With a band gap of approximately 1.41 eV, Sn₃Se₅S is a semiconductor.

PdSn₂ is metallic, so its band gap is 0 eV.

The band gap in K₂Na₂Sn₃S₈ amounts to 2.38 eV.

For Ag₂MnSnS₄, $E_g$ = 2.0 eV.

What is the band gap of BaCu2Ge0.3Sn0.7Se4? It is 1.57 eV.

The conduction band of TlGaSnSe₄ lies around 1.95 eV above its valence band.